Zn2Mo3O8 exhibits a band gap of 1.9 eV. The valence and conduction bands of Sr2ZnCu2(SeO)2 are separated by around 2.16 eV. Nb2O5 exhibits a band gap of 3.4 eV. Ga1.4In0.6O3 is known to have a band gap of 3.98 eV. For La3GaS5O, E_g = 2.3 eV. CaNbO2N (E_g = 2.0 eV) is a semiconductor.